Some typical values of the band gap are 5.5 eV for Ca2Ge7O16, 2.82 eV for Ca4Bi6O13, 3.57 eV for KTaO3 (perovskite) and 6.0 eV for lanthanum oxide.